Experimental results

Task: give the experimental result for KSnAs (P63mc, from a Tauc plot for an indirect gap, at an unstated temperature, by diffuse reflectance).
Answer: optical gap 0.7 eV

Task: give the experimental result for Sb2Te3 (R-3m, film, 37 nm, FTIR transmittance and reflectance, 295 K).
Answer: optical gap 0.2 eV

Q: What optical gap has been measured for Cs2SnI2Cl2 (I4/mmm)?
A: 2.6 eV.

Task: give the experimental result for Zn3N2 (Ia-3, film, cubic anti-bixbyite, optical transmittance and reflectance).
Answer: optical gap 1.3 eV

Task: give the experimental result for SnO2 (P42/mnm, nanostructure, UV-Vis absorption).
Answer: optical gap 3.7 eV

Q: What optical gap has been measured for SrB4O7 (Pmn21, orthorhombic Pmn21, optical absorption edge (quoted))?
A: 10.3 eV.

Task: give the experimental result for BaFe2(PO4)2 (R-3, optical spectroscopy).
Answer: optical gap 1.5 eV

Task: give the experimental result for Nd2O3 (Ia-3, give or take 0.1, at an unstated temperature, by spectroscopic ellipsometry, on an epitaxial film).
Answer: optical gap 4.8 eV

Q: What optical gap has been measured for WSe2 (P63/mmc, few layer, 2 layers, micro-photoluminescence, 300 K)?
A: 1.5 eV.

Task: give the experimental result for C24H66N6O3Bi3I17 (P21/c, absorption onset).
Answer: optical gap 1.6 eV

Task: give the experimental result for WS2 (P63/mmc, monolayer, 2H monolayer, photoluminescence, 280 K).
Answer: optical gap 1.9 eV

Task: give the experimental result for La2MnNiO6 (P21/c, assuming direct allowed transitions, at an unstated temperature, from a Tauc plot of absorption, on a polycrystal).
Answer: optical gap 1.4 eV

Task: give the experimental result for CsPb2Cl1.77Br3.23 (I4/mcm, diffuse reflectance onset).
Answer: optical gap 3.9 eV

Q: What optical gap has been measured for NaSnP (P63mc, from a Tauc plot for an indirect gap, at an unstated temperature, by diffuse reflectance)?
A: 0.9 eV.

Task: give the experimental result for TiIrSb (F-43m, diffuse reflectance).
Answer: optical gap 2.4 eV

Task: give the experimental result for Ag3AsS3 (R3c, with the transitions taken as indirect, at an unstated temperature, from a Tauc plot).
Answer: optical gap 2.0 eV

Q: What optical gap has been measured for V2O5 (Pmmn, film, 50 nm, optical transmittance)?
A: 2.6 eV.

Q: What optical gap has been measured for C28H20F4N6 (P21/m, optical charge-transfer band)?
A: 0.8 eV.

Task: give the experimental result for LiTaO3 (R3c, near-stoichiometric ferroelectric LiTaO3, UV-visible-NIR absorption).
Answer: optical gap 4.7 eV

Task: give the experimental result for V2O5 (Pmmn, film, UV-visible absorption).
Answer: optical gap 2.3 eV

Task: give the experimental result for WS0.88Se1.39 (P-6m2, 1 layer, optical absorption edge).
Answer: optical gap 1.7 eV

Q: What optical gap has been measured for PbTe0.998I0.002 (Fm-3m, diffuse reflectance (DRIFTS), 295 K)?
A: 0.3 eV.

Q: What optical gap has been measured for Gd3Ga3Al2O12 (Ia-3d, garnet, photoluminescence excitation spectroscopy, 6 K)?
A: 6.0 eV.

Q: What optical gap has been measured for Rb2TeBr6 (Fm-3m, optical)?
A: 2.2 eV.

Q: What optical gap has been measured for KLuS2 (R-3m, at room temperature, by photoluminescence excitation, on Eu-doped single-crystalline platelets)?
A: 4.0 eV.

Q: What optical gap has been measured for PbTe0.9993I0.0007 (Fm-3m, diffuse reflectance (DRIFTS), 295 K)?
A: 0.3 eV.

Q: What optical gap has been measured for In0.93Ga0.07N (F-43m, spectroscopic ellipsometry)?
A: 1.1 eV.

Q: What optical gap has been measured for InSe (R3m, nanostructure, 1 layer, Photoluminescence, 300 K)?
A: 2.8 eV.

Q: What optical gap has been measured for LiGaO2 (Pna21, lowest exciton for E parallel to a, along a)?
A: 6.0 eV.

Task: give the experimental result for YPO4 (I41/amd, powder, exciton peak in VUV luminescence excitation spectrum, 7 K).
Answer: optical gap 8.6 eV